Measured properties

- LaAlO3 (Pm-3m, give or take 2, at 2,407 K, by thermal analysis): heat of fusion (experimental) 124 kJ/mol